The bandgap in HgIBr amounts to about 2.7 eV. Pb5S2I6 has a 1.8 eV bandgap.